compound, source, value [Å^3 per atom]
"NiSi (Pnma, powder): room-temperature volume of the CsCl-type phase, extrapolated to zero pressure by an equation of state (Pnma has 12.1499 Å^3 per atom)", lab-measured, 11.09